Some typical values of the band gap are 0.06 eV for La3Ir3O11, 3.8 eV for YInO3, 3.2 eV for PrCrO3, 3.9 eV for La3NbO7, 3.0 eV for Li2O2, 1.4 eV for La2MnNiO6, 2.1 eV for SrTaO2N, 0.5 eV for K2V3O8, 9.0 eV for SiO2 and 3.6 eV for NaSbO3.